What is the bandgap of Ba3Sc2Cu2S2O5? It is 3.27 eV.

Co2Sc is a metal (Eg = 0 eV).